It takes 2.3 eV to lift an electron across the bandgap of lead hexaferrite.

C24H66N6O3Bi3I17 has a bandgap of approximately 1.59 eV.